| Material | Forbidden gap (eV) |
|---|---|
| silver bismuthate | 0.87 |
| Cs3Bi1.34Sb0.66Br9 | 2.49 |
| bismuthyl bromide | 2.75 |
| AgBi₂ | 0 |
| lead bismuth oxybromide | 2.47 |
| KBiSe₂ (alloy) | 0.84 |
| La0.92Bi1.08S3 | 0.98 |
| GdPdBi | 0.08 |
| BaBiSe₃ | 0.9 |
| LaBiFe₂O₆ | 2.17 |